Ba3Sc1.5In0.5O5Cu2S2 is known to have a band gap of around 2.8 eV. BaCuSeF is characterized by a band gap of approximately 3.0 eV. Going from Ga0.995B0.005Se to BaBiBS4, the band gap rises from 1.96 eV to 2.34 eV. LuOs3B2 is a metal, with no band gap. Mn2AlB2 has a band gap of 0 eV. It is a metal.